Values from experiment

According to lab measurements, Ag (Fm-3m) has a plasma energy of 9.01 eV.
In the laboratory, ZrSiS (P4/nmm, in the basal plane, 295 K) shows a plasma energy of 3.17 eV.
In the laboratory, Fe (Im-3m) shows a plasma energy of 4.09 eV.
In the laboratory, Co (P63/mmc) shows a plasma energy of 3.97 eV.
In the laboratory, RuO2 (P42/mnm, in the basal plane, for light polarised along a, at 10 K and at room temperature, from optical reflectivity, on a single crystal) shows a plasma energy of 3.16 eV.
According to lab measurements, Cu (Fm-3m) has a plasma energy of 8.8 eV.
According to lab measurements, TaS2 (P63/mmc, in the basal plane) has a plasma energy of 2.98 eV.
In the laboratory, Eu(FeAs)2 (I4/mmm, in the basal plane, 295 K) shows a plasma energy of 1.74 eV.
According to lab measurements, BaNi2As2 (I4/mmm, in the basal plane, 300 K) has a plasma energy of 4.67 eV.
In the laboratory, FeSe (P4/nmm, film, in the basal plane, 300 K) shows a plasma energy of 1.36 eV.
In the laboratory, ZrSiS (P4/nmm, in the basal plane, at 300 K, from a fit to optical conductivity, on a single crystal) shows a plasma energy of 2.98 eV.
According to lab measurements, FeSn (P6/mmm, in the basal plane) has a plasma energy of 1.62 eV.
According to lab measurements, LuB12 (Fm-3m, at 20 K, by infrared reflectivity and ellipsometry, on a single crystal) has a plasma energy of 4.9 eV.
According to lab measurements, Au (Fm-3m) has a plasma energy of 9.03 eV.
According to lab measurements, NbSe2 (P63/mmc, in the basal plane) has a plasma energy of 2.71 eV.
In the laboratory, V5Si3 (I4/mcm) shows a plasma energy of 2.9 eV.
In the laboratory, SrFe2As2 (I4/mmm, in the basal plane, 300 K) shows a plasma energy of 2.16 eV.
According to lab measurements, LaAlSi (I41md, 295 K) has a plasma energy of 1.49 eV.
According to lab measurements, NaFeAs (P4/nmm, in the basal plane, 295 K) has a plasma energy of 1.26 eV.
According to lab measurements, Ba2Ti2Fe2As4O (I4/mmm, in the basal plane, 300 K) has a plasma energy of 2.68 eV.
In the laboratory, PrAlSi (I41md, 295 K) shows a plasma energy of 0.93 eV.